Gap
- NpN: 0 eV
- LiZnN: 1.98 eV